La4FeSb2S10 is known to have a bandgap of about 1.0 eV. Cs2NaFeCl6 possesses a bandgap of 2.07 eV.